Experiment gives Ni (Fm-3m, the mean lifetime after electron irradiation, at room temperature, on a foil, for Ni) a positron lifetime in a vacancy of 174 ps.